It takes approximately 4.88 eV to lift an electron across the bandgap of PbCl2.

Pb2Nb2Se4O15 (Eg = 3.15 eV) is a wide-gap material.

The accepted value for the bandgap of Pb3.0SBr2.6I1.5 is approximately 2.33 eV.

For PbS, the bandgap is about 0.41 eV.

For Na8Pb2(Ge2S6)2, Eg = 2.43 eV.

The accepted value for the bandgap of Pb2BO3Br is 3.33 eV.

The valence and conduction bands of CsPbBrCl2 are separated by 2.88 eV.

Take the bandgap of Pb3Se2Br2 to be 1.48 eV.

V3Pb has no bandgap: it is a metal.

Pb is metallic, so its bandgap is 0 eV.